As measured, CrSi2 (P6422, film, optical absorption edge) is found to have a band gap of 0.5 eV.

As measured, SnS (Pnma, nanostructure, diffuse reflectance) is found to have a band gap of 1.12 eV.